ZnGa₂GeN₄ exhibits a band gap of approximately 3.02 eV.

For ThGa₂, the band gap is zero.

Ga0.75In0.25Sb has a band gap of 0.5 eV.

CuGaS₂ has a 2.43 eV band gap.

HgGa₂Se₄ and Li0.2Zn0.8Ge1.2Ga0.8N3 have band gaps of 1.95 and 3.16 eV, respectively.

NbNi₂Ga is a metallic conductor, and has no band gap.

In0.91Ga0.09As is a narrow-gap material with a band gap of 0.47 eV.

It takes about 2.78 eV to lift an electron across the band gap of CsGaS₃.

The band gap of PbGa₂S₄ is 2.38 eV.